Another example is Pb0.975Na0.025Se0.5S0.25Te0.25, with a gap of approximately 0.28 eV.

Ta2Se is a metallic conductor, and has no gap.

Ga0.6In1.4Se3 has a gap of about 2.09 eV.

Take the gap of Tl2SiSe3 to be around 2.1 eV.